Measured properties

formula & method & Curie-Weiss temperature [K] \\
\hline
GdInRh (P-62m, by magnetic susceptibility, on a polycrystal) & experiment & 24.3 \\